Measured properties

- C8H7Br3N2O3 (P-1, 273 K): unit cell (experimental) 13.27 Å³ per atom